Table 6. Band-gap energy of some solids
Material	E_g (eV)
Ca3Ir4Sn13	0
Pd2SnU2	0
Sn2SbS1.5Se0.5I3	1.55
SnIn4S8	2.0
Ti0.99Sn0.01O2	3.32
Si0.096Ge0.882Sn0.022	0.74